LuFe₂O₄ is a semiconductor with a bandgap of approximately 0.5 eV.

The conduction band of copper iron sulfide (CuFeS₂) lies around 0.53 eV above its valence band.

Ga₄Fe₃ is a metal (Eg = 0 eV).

YbFe₄Sb₁₂ is a metal, with no bandgap.

The conduction band of Ba₂FeBiS₅ lies 1.28 eV above its valence band.

How wide is the bandgap in iron(III) titanate (Fe₂TiO₅)? It's around 2.2 eV.

Iron hemiboride (Fe₂B) is a metal (Eg = 0 eV).

EuFe₂P₂ is a metal, with no bandgap.

Take the bandgap of iron disilicide to be around 0.85 eV.

BaFe₄Sb₁₂ is metallic, so its bandgap is 0 eV.